According to lab measurements, LiF (Fm-3m) has a melting point of 1120 K.
In the laboratory, Ba3MgTa2O9 (Pm-3m) shows a melting point of 3370 K.